CuGaSe0.75Te1.25 exhibits a bandgap of 1.44 eV. The bandgap of NbCu3Se4 is about 2.14 eV. The valence and conduction bands of Cu2.03Zn1.04Ge0.66Si0.31Se4 are separated by 1.47 eV. For Cu3YSe3, the bandgap is about 0.88 eV. Cu2SiS3 (E_g = 2.56 eV) is a semiconductor. With a bandgap of 1.2 eV, samarium copper oxide (Sm2CuO4) is a semiconductor.